Experimental results

composition, source, thermal conductivity of the isotopically enriched crystal [W/(m K)]
"Ge (Fd-3m, 300 K)", experimental, 67.3